Some typical values of the band gap are 2.6 eV for NaAu(IO3)4, 3.2 eV for cerium(IV) oxide, 0.84 eV for Sr3SiO, 2.72 eV for Pb3Nb2O8, 4.74 eV for trinickel bis(orthophosphate), 2.8 eV for ZnCd3O4, 4.43 eV for barium molybdate(VI), 2.2 eV for Y2Ta2O5N2, 2.22 eV for ThSO and 2.63 eV for barium chromate.